Na2Zn2S3 has a 3.6 eV bandgap.

The valence and conduction bands of Tl3PS4 are separated by 2.2 eV.

Tl3SbS3 is known to have a bandgap of 1.8 eV.

KThCuS3 has a 2.95 eV bandgap.

Pb3Sb8S15's bandgap is 1.6 eV.

The bandgap of ZrS is 0 eV, as it is metallic.